Experimental results

Researchers measured LiYO2 (P21/c) and found that its unit cell is a = 6.116 Å, b = 6.189 Å, c = 6.197 Å.
When EuInAg5 (Pnma, 296 K) is measured, the unit cell is a = 9.12 Å, b = 5.645 Å, c = 11.437 Å, 21.03 Å³ per atom.
Researchers measured C7H9NO6S (P-1, 293 K) and found that its unit cell is a = 5.206 Å, b = 7.577 Å, c = 11.837 Å.
When RbScBP2HO9 (P-1, 293 K) is measured, the unit cell is 12.35 Å³ per atom.
When BaHf0.64Zr0.36S3 (Pnma) is measured, the unit cell is a = 7.033 Å, b = 9.929 Å, c = 7.016 Å.
When MnSiO3 (P-1) is measured, the unit cell is 11.60 Å³ per atom.
Researchers measured C21H12OS2 (P2/c, 293 K) and found that its unit cell is 10.89 Å³ per atom.
When Sr4As2O (I4/mmm) is measured, the unit cell is a = 4.831 Å.
Researchers measured Nd2MgTiO6 (P21/c, powder, 295 K) and found that its unit cell is a = 5.46 Å.
Researchers measured ZnH8N2O10 (P21/c) and found that its unit cell is 9.11 Å³ per atom.
When Hf0.952Zr0.048Si2 (Cmcm) is measured, the unit cell is a = 3.674 Å, b = 14.56 Å.
Researchers measured Sc6NiTe2 (P-62m, polycrystal, 295 K) and found that its unit cell is a = 7.741 Å.
When La8Nb7S22 (Ccc2) is measured, the unit cell is a = 23.031 Å, b = 23.216 Å, c = 5.806 Å, 20.98 Å³ per atom.
Researchers measured TeH8C4O2F4 (C2/c, 100 K) and found that its unit cell is 9.97 Å³ per atom.
When Mn2P2H7NO10 (P212121) is measured, the unit cell is a = 6.879 Å, b = 7.741 Å, c = 16.244 Å, 9.83 Å³ per atom.
When ZrTe5 (Cmcm, orthorhombic Cmcm) is measured, the unit cell is a = 3.98 Å, b = 14.5 Å, c = 13.72 Å.
Researchers measured BaPrCuS3 (Pnma, powder) and found that its unit cell is a = 10.561 Å.
When C14H22CuN4 (P-1, 173 K) is measured, the unit cell is 8.91 Å³ per atom.
Researchers measured CoS2 (Pa-3) and found that its unit cell is a = 5.536 Å.
Researchers measured Sr2MnMoO6 (P42/n) and found that its unit cell is a = 7.957 Å, c = 7.958 Å, 12.60 Å³ per atom.
When Ti1.034Fe0.877Mn0.09H2.0 (Cmmm) is measured, the unit cell is c = 2.835 Å.
When AgAsPbS3 (P21/c) is measured, the unit cell is c = 7.271 Å.
When Sr6Sb6S17 (P212121) is measured, the unit cell is a = 8.287 Å, b = 15.352 Å, c = 22.873 Å, 25.09 Å³ per atom.
Researchers measured SnSe1.994Cl0.006 (P-3m1) and found that its unit cell is a = 3.811 Å, c = 6.133 Å.
Researchers measured Ba2FeMoO6 (Fm-3m) and found that its unit cell is a = 8.069 Å.
When La0.9Sr0.1GaO3 (Pnma) is measured, the unit cell is b = 7.77 Å.
Researchers measured C8H24Cl2CuN4O8 (P-1, 297 K) and found that its unit cell is 9.29 Å³ per atom.
When Cu2PHO5 (Pnnm, powder, 295 K) is measured, the unit cell is a = 8.063 Å, b = 8.403 Å, c = 5.888 Å.
Researchers measured Sr2Mn2CuAs2O2 (I4/mmm) and found that its unit cell is a = 4.083 Å, c = 18.592 Å.
When Sc2CrC3 (Pbam) is measured, the unit cell is a = 5.809 Å, b = 14.111 Å, c = 3.271 Å, 11.17 Å³ per atom.
Researchers measured Cs3HSe2O8 (C2/c) and found that its unit cell is 19.81 Å³ per atom.
Researchers measured TiSe2 (P-3m1, powder) and found that its unit cell is c = 6.013 Å.